Values from experiment

As measured, Sr3Ir2O7 (Ccce, for Ir) is found to have an ordered moment of 0.36 μB.
MnP (Pnma, roughly, in the ferromagnetic phase, for Mn) was studied experimentally, and its ordered moment equals 1.3 μB.
As measured, CeRhGe3 (I4mm, the amplitude of a spin-density wave, at 1.5 K, by neutron diffraction, on a powder, for Ce) is found to have an ordered moment of 0.45 μB.
As measured, CePtSi2 (Cmcm, powder, CeNiGe2-type orthorhombic, for Ce, 0.3 K) is found to have an ordered moment of 0.45 μB.
NdAlGe (I41md, tetragonal LaPtSi type, for Nd, 1.5 K) was studied experimentally, and its ordered moment equals 3 μB.
As measured, CsCr0.98Al0.02F4 (P-62m, for Cr, 1.5 K) is found to have an ordered moment of 1.1 μB.
UNiGa5 (P4/mmm, for U) was studied experimentally, and its ordered moment equals 0.9 μB.
SmFeAsO0.96F0.04 (Cmme, doped, for Fe) was studied experimentally, and its ordered moment equals 0.32 μB.